Table 4. Gap of some solids
Material	Eg (eV)
GdCo9Si4	0
SmCo9Si4	0
Co3B	0
CeCo3B2	0
CrTaO4	2.82
HgCr2Se4	0.84